CaBi2Nb2O9
Band gap: 3.46 eV

EuNbO4
Band gap: 4.73 eV

NbSiAs
Band gap: 0 eV

Nb3Sn
Band gap: 0 eV

Sr2CrNbO6
Band gap: 2.36 eV

NbSe3
Band gap: 0 eV